It takes about 2.54 eV to lift an electron across the bandgap of Li2In2SiSe6.

The valence and conduction bands of CsInSe2 are separated by 2.81 eV.

What is the bandgap of Ca5In2Sb6? It is around 0.64 eV.

It takes 3.98 eV to lift an electron across the bandgap of Ga1.4In0.6O3.

For Ga1.04In0.96P2, the bandgap is approximately 1.9 eV.

It takes 2.8 eV to lift an electron across the bandgap of In2O3.